Y3Ga5O12 is an insulator whose forbidden gap is about 6.6 eV. The forbidden gap of HfV2Ga4 is 0 eV, as it is metallic. AgGaS2 possesses a forbidden gap of about 2.7 eV. Ga has a forbidden gap of 0 eV. It is a metal. The forbidden gap of EuGa2Te4 is approximately 1.1 eV. CuGaSe2's forbidden gap is approximately 1.68 eV.